The forbidden gap of Sn₄Ir is 0 eV, as it is metallic.

Going from Pb0.85Sn0.15Te to In₄SnSe₄, the forbidden gap rises from 0.11 eV to 1.6 eV.

It takes 1.7 eV to lift an electron across the forbidden gap of SnWO₄ (α).

SnS1.88Se0.12 has a forbidden gap of about 2.01 eV.

Tl₄Sn₅S₁₂ is a semiconductor whose forbidden gap is 1.51 eV.